Eg(ZnI2) = 4.75 eV.

MgZn is a metal, with no forbidden gap.

The forbidden gap of ZnSiAs2 (1.7 eV) is narrower than that of MnZnTe2 (2.0 eV).